For Cd3As1.32P0.68, the gap is around 0.23 eV. The accepted value for the gap of Zn3(PS4)2 is approximately 3.3 eV. For SrCd2P2, Eg = 1.29 eV. Another example is CdP4, with a gap of around 1.0 eV. How wide is the gap in Zn3P2? It's approximately 1.5 eV. With a gap of about 2.63 eV, AgHgPS4 is a semiconductor.